Take the band gap of ZnSc2S2.8Se1.2 to be about 1.83 eV. How wide is the band gap in NaScTe2? It's about 1.2 eV.